| Crystal | E_g (eV) |
|---|---|
| CaSe | 3.85 |
| CuSeO3 | 3.9 |